| compound | elastic constant C33 [GPa], lab-measured |
|---|---|
| MgSiO3 (Pnma, orthorhombic perovskite (Pbnm), (Pbnm setting, 300 K) | 481 |
| GaN (P63mc, wurtzite, 303 K) | 389.9 |
| Sc (P63/mmc, 295 K) | 107 |
| Fe2SiO4 (Pnma) | 269 |
| YVO4 (I41/amd, zircon, 300 K) | 313.7 |
| LiTaO3 (R3c, 296 K) | 275.7 |
| Zr0.88Ce0.12O2 (P42/nmc) | 264 |
| Ru (P63/mmc, 295 K) | 626 |